CdLa2S4
Band gap: 2.6 eV

HfS1.66Se0.34
Band gap: 1.73 eV

In2FeS4
Band gap: 1.38 eV

Hg3Bi2S2Cl8
Band gap: 3.26 eV

InCuSeS
Band gap: 1.2 eV

CdHgC4(SN)4
Band gap: 3.27 eV